| Crystal | E_g (eV) |
|---|---|
| MgY₂S₄ | 2.38 |
| BaHf0.331Zr0.669S3 | 1.88 |